[measured] LiNbO3 (R3c): Scandium content at which the ferroelectric Curie temperature of Sc-doped congruent LiNbO3 peaks; the Curie temperature rises with Sc up to this content and falls beyond it: value = 1.2 mol% Sc